The valence and conduction bands of Ga2Se0.3Te2.7 are separated by 1.15 eV.

The forbidden gap of Ca5Ga2Sb6 is 0.43 eV.

What is the forbidden gap of PbGa2S4? It is about 2.38 eV.

Ga4Fe3 is metallic, so its forbidden gap is 0 eV.